The band gap is 1.6 eV for Nd₂Se₃, 2.2 eV for KSmGeSe₄, 1.45 eV for Cu2CdGeS0.8Se3.2, 3.52 eV for Sr₃GeOSe₄, 0.8 eV for BiCuSeO and 1.88 eV for Cu2CdGeS3.2Se0.8.